Values from experiment

composition & method & unit cell \\
\hline
LiNi0.25Cu0.25Mn1.5O4 (Fd-3m) & experiment & a = 8.164 Å \\
Cu2H3C4SN2Cl (P-1, 298 K) & experiment & 12.34 Å³ per atom \\
BaFe2P4O14 (P-1, 295 K) & experiment & 13.36 Å³ per atom \\
SrPd2Si2 (I4/mmm) & experiment & c = 9.88 Å \\
NaCuO (I4/mmm) & experiment & a = 8.861 Å, c = 4.666 Å, 15.27 Å³ per atom \\
Na3SbS4 (P-421c) & experiment & a = 7.165 Å, c = 7.29 Å, 23.39 Å³ per atom \\
Pd0.5Ag0.5 (Fm-3m) & experiment & a = 3.975 Å \\
CeRu2P2 (I4/mmm) & experiment & a = 4.042 Å, c = 10.134 Å \\